Reported measurements

## C6H7Cl4NSb (P-1)
Measured results
unit cell: 14.87 Å³ per atom

## TaH16C6N2Cl4 (Pna21, 104 K)
Measured results
unit cell: a = 14.503 Å, b = 7.484 Å, c = 11.782 Å, 11.02 Å³ per atom

## La4Ge3S6O6 (R-3, rhombohedral, hexagonal setting, 301 K)
Measured results
unit cell: a = 16.828 Å, c = 8.414 Å

## C (R-3m)
Measured results
unit cell: a = 2.46 Å, c = 33.45 Å, 14.61 Å³ per atom

## NH4Zn2BO3Cl2 (R32, 293 K)
Measured results
unit cell: a = 4.952 Å, c = 27.05 Å

## Mn2Ga2S5 (P-3m1, powder, 295 K)
Measured results
unit cell: a = 3.72 Å

## Ba2CoWO6 (Fm-3m, cubic double perovskite, rock-salt ordered, 300 K)
Measured results
unit cell: a = 8.106 Å

## Pd0.308Pt0.649Hg0.025S0.014Rh0.004 (Fm-3m)
Measured results
unit cell: a = 3.913 Å

## V0.7Ti0.3 (Im-3m)
Measured results
unit cell: a = 3.099 Å

## Zn3BPO7 (P-6, 294 K)
Measured results
unit cell: a = 8.462 Å, c = 13.069 Å, 11.26 Å³ per atom

## (NH4)2TcF6 (P-3m1, 200 K)
Measured results
unit cell: a = 5.943 Å, c = 4.738 Å

## LaB6 (Pm-3m)
Measured results
unit cell: a = 4.158 Å, 10.27 Å³ per atom

## PH6C3N2O4 (C2/c, 298 K)
Measured results
unit cell: 9.66 Å³ per atom

## Cs3AlF6 (Fm-3m)
Measured results
unit cell: a = 9.323 Å, 20.26 Å³ per atom

## Cs4UGe8O20 (P21/c, 296 K)
Measured results
unit cell: 17.05 Å³ per atom

## C10HgMn2O10 (P-1)
Measured results
unit cell: c = 9.479 Å

## MnNi (Pm-3m)
Measured results
unit cell: a = 2.98 Å, 13.23 Å³ per atom

## K3BeF5 (P4/ncc)
Measured results
unit cell: a = 7.178 Å, c = 10.742 Å, 15.38 Å³ per atom

## Ti5Al11 (I4/mmm)
Measured results
unit cell: a = 3.923 Å, c = 16.535 Å

## NbH7C4N2Cl6 (C2/c, 200 K)
Measured results
unit cell: 15.98 Å³ per atom

## C10H14CdN8O2 (P-1, 293 K)
Measured results
unit cell: 11.07 Å³ per atom

## FeB (Cmcm, powder)
Measured results
unit cell: a = 2.951 Å, b = 7.564 Å, c = 2.953 Å

## Ca2SiO4 (P21/c)
Measured results
unit cell: 12.32 Å³ per atom

## PbBi2Se4 (R-3m)
Measured results
unit cell: a = 4.16 Å, c = 39.2 Å